Laboratory data

compound	value (experimental) [x 10^-4 (relative length change)]
SrFeO3 (Pm-3m, 4.2 K): Approximate relative length change ΔL/L of SrFeO3 at 4.2 K from the zero-field helimagnetic state to just below the field that forces the spins parallel (about 40 T along [111]); positive means expansion, which is roughly isotropic	2.8